Rhodium diarsenide and Hg3AsSe4Br have band gaps of 1.15 and 2.1 eV, respectively. K7TaAs4 possesses a band gap of 1.8 eV. What is the band gap of argon (Ar)? It is 14.2 eV.